Measured properties

formula, source, value [muB per Fe atom]
"Fe (Fm-3m, film, (100) face, 110 K): Spin moment per Fe atom of fcc Fe(001) films up to 4 monolayers thick on Cu(100) at 110 K, where the whole film is ferromagnetic and high-spin; the average falls to 0.8 muB at 5 to 10 monolayers", lab-measured, 2.8
"In2O3 (Ia-3, film, 295 K): Room-temperature ferromagnetic saturation moment, averaged over all Fe atoms (not the local moment of one Fe ion), in an oxygen-deficient In2O3 film with Fe replacing 10% of the In", lab-measured, 0.32
"Fe2B (I4/mcm): Low-temperature spontaneous magnetization of Fe2B in its ferromagnetic ground state (Fe spins parallel), per Fe atom", lab-measured, 1.9
"Sc(Al2Fe)4 (I4/mmm, powder, 4 K): Ordered Fe moment at 4 K in Sc1.1Fe3.9Al8, where excess Sc replaces 2.5% of the Fe on the 8f site (Sc-on-Fe antisites; double-cycloid antiferromagnetic order); lower than the 1.08 muB of nominally stoichiometric ScFe4Al8 powder", lab-measured, 0.87
"AlVFe2 (Fm-3m, polycrystal, 2 K): Saturation moment at 2 K of Al-deficient Fe2VAl0.95 (nominal), in which excess Fe and V atoms fill about 5% of the Al sites as Fe-on-Al and V-on-Al antisites. It is the bulk moment averaged over all Fe atoms, not the moment of one antisite; stoichiometric Fe2VAl is non-magnetic", lab-measured, 0.12
"AlSb (F-43m, film, 5.8 K): Spin magnetic moment at 5.8 K and 7 T, averaged over all Fe atoms, in AlSb with 10% of the Al replaced by Fe (not saturated: about half of the Fe stays paramagnetic)", lab-measured, 1.63
"In2O3 (Ia-3, film, 295 K): Room-temperature ferromagnetic saturation moment, averaged over all Fe atoms (not the local moment of one Fe ion), in an oxygen-deficient In2O3 film with Fe replacing 5% of the In", lab-measured, 0.39